The gap is 1.88 eV for Tl3Bi3(PS4)4 and 1.5 eV for dithallium pentasulfide (Tl2S5).